Some typical values of the band gap are 4.4 eV for HgCl2 and 2.72 eV for CsPbBr1.5Cl1.5.